CuRh₂S₄
Bandgap: 0 eV

Rh₃Si₅Y₂
Bandgap: 0 eV

Ge₃Rh₅
Bandgap: 0 eV

NpRh₂Sn
Bandgap: 0 eV

Rh₁₇S₁₅
Bandgap: 0 eV

RuS1.96
Bandgap: 1.38 eV